Q: What unit cell has been measured for PrSb2Pd (P4/nmm)?
A: a = 4.476 Å, c = 9.818 Å, 24.59 Å³ per atom.

Q: What unit cell has been measured for Cu3Ge (Pmmn)?
A: b = 5.29 Å.

Task: give the experimental result for Ag0.5Sn0.5Se (Fm-3m).
Answer: unit cell a = 5.68 Å

Task: give the experimental result for Bi2WO6 (Pca21).
Answer: unit cell a = 5.437 Å, b = 16.43 Å, c = 5.458 Å, 13.55 Å³ per atom

Q: What unit cell has been measured for CeSnPd (Pna21)?
A: a = 7.536 Å, b = 7.965 Å, c = 4.705 Å, 23.53 Å³ per atom.

Task: give the experimental result for V15Cr (Im-3m).
Answer: unit cell a = 3.02 Å

Q: What unit cell has been measured for Eu2Si5Pt3 (Ibam, 293 K)?
A: a = 10.007 Å, b = 11.666 Å, c = 6.001 Å, 17.51 Å³ per atom.

Task: give the experimental result for Al3P3H9C3NO14 (Cc).
Answer: unit cell 10.52 Å³ per atom

Task: give the experimental result for C26H21NO2 (P21, 120 K).
Answer: unit cell 9.60 Å³ per atom

Q: What unit cell has been measured for Mg0.726Fe0.290Al1.984O4 (Fd-3m, 296 K)?
A: a = 8.107 Å.

Task: give the experimental result for Cd3H8C4S2N6O10 (P21/c, 296 K).
Answer: unit cell 11.54 Å³ per atom

Task: give the experimental result for K2Ce(CuS2)2 (C2/m).
Answer: unit cell a = 14.32 Å, b = 3.961 Å, c = 7.496 Å

Task: give the experimental result for Sr2CoTeO6 (P21/c, powder, 295 K).
Answer: unit cell a = 5.642 Å

Q: What unit cell has been measured for TaW (Im-3m)?
A: a = 3.23 Å.

Q: What unit cell has been measured for PrH8C6N2O9 (P21/c, 293 K)?
A: 9.89 Å³ per atom.

Q: What unit cell has been measured for AgGaSe2 (I-42d, powder)?
A: a = 5.99 Å.